The valence and conduction bands of Cu₃YS₃ are separated by 1.78 eV.

With a band gap of 1.41 eV, Cu1.85Zn0.66Cd0.44SnS4.1 is a semiconductor.

The accepted value for the band gap of CuAgZnSnS₄ is 1.4 eV.

Take the band gap of YCuOSe to be about 2.58 eV.

Cu2.05Mn0.98Sn0.99Se4 is a semiconductor whose band gap is around 1.21 eV.

With a band gap of 1.4 eV, CsCu₅Se₃ is a semiconductor.